Band gap
- BP: 2.0 eV
- BaSn(PO4)2: 3.65 eV
- BaCd2P2: 1.46 eV
- InP: 1.35 eV
- Cu6PS5Cl: 2.22 eV
- UFe4P12: 0.05 eV